Ru₂Sc is a metallic conductor, and has no bandgap.

RuSb₂ and RuS1.92 have bandgaps of 0.3 and 1.29 eV, respectively.

URuSn is a metal (E_g = 0 eV).

Ru₂UZn₂₀ has no bandgap: it is a metal.

E_g(Mo₄Ru₂Se₈) = 1.3 eV.